Cd0.9482Zn0.0518Te is a semiconductor with a band gap of approximately 1.54 eV.

For SrCdSnSe₄, the band gap is around 1.54 eV.